Niobium pentachloride (NbCl5) has an energy gap of 2.7 eV.

The energy gap of Nb3Te is 0 eV, as it is metallic.

Consider CsNbWO6, which has an energy gap of approximately 3.5 eV.

What is the energy gap of Nb3Sn2? It has none, as it is a metal.